SnSe0.8Te0.2
Energy gap: 0.6 eV

CsSnCl0.3Br2.7
Energy gap: 1.87 eV

Na2Ga2SnS6
Energy gap: 2.29 eV

Ag2SnSe3
Energy gap: 0.81 eV

Tl2Sn2S5
Energy gap: 1.17 eV

SnTe(PbSe)4
Energy gap: 0.14 eV